Task: give the experimental result for ZrB12 (Fm-3m, 140 K).
Answer: unit cell a = 7.404 Å, 7.81 Å³ per atom

Q: What unit cell has been measured for NbO2 (I41/a)?
A: a = 13.66 Å, c = 5.964 Å, 11.59 Å³ per atom.

Task: give the experimental result for Bi0.5Sb1.5Te3 (R-3m).
Answer: unit cell a = 4.309 Å, c = 30.487 Å

Task: give the experimental result for InVO4 (C2/m, powder).
Answer: unit cell a = 10.271 Å, b = 9.403 Å, c = 7.038 Å

Task: give the experimental result for EuPaO4 (Fm-3m).
Answer: unit cell a = 5.412 Å

Q: What unit cell has been measured for VRu (Pm-3m)?
A: a = 3 Å, 13.50 Å³ per atom.

Task: give the experimental result for Mg3Sb2 (P-3m1, powder, 300 K).
Answer: unit cell a = 4.563 Å, c = 7.234 Å

Task: give the experimental result for EuAg4As2 (R-3m).
Answer: unit cell c = 23.722 Å

Q: What unit cell has been measured for CsCoF4 (I-4c2)?
A: a = 12.435 Å, c = 12.861 Å, 16.57 Å³ per atom.

Task: give the experimental result for PbC6PO9N3H8 (P-1, 213 K).
Answer: unit cell 11.02 Å³ per atom

Q: What unit cell has been measured for C4H3BrCuN2 (P21/c, 296 K)?
A: 12.88 Å³ per atom.

Q: What unit cell has been measured for In2Ni3.05Se0.62S1.32 (R-3m)?
A: a = 5.382 Å, c = 13.748 Å.

Q: What unit cell has been measured for Ho2Te5O13 (P-1)?
A: 15.31 Å³ per atom.

Task: give the experimental result for KNaCuSi4O10 (P-1).
Answer: unit cell 13.44 Å³ per atom

Q: What unit cell has been measured for LuGdV2O8 (I41/amd)?
A: a = 7.116 Å, c = 6.289 Å.

Task: give the experimental result for GdI3 (R-3, powder).
Answer: unit cell a = 7.539 Å